(TaSe4)2I
Band-gap energy: 0.26 eV

Ga0.997B0.003Se
Band-gap energy: 1.96 eV

AgGa0.5In0.5Se2
Band-gap energy: 1.4 eV

GaSe0.7Te0.3
Band-gap energy: 1.79 eV

CsAgSe4
Band-gap energy: 1.63 eV

Bi2Pd(SeO3)4
Band-gap energy: 2.06 eV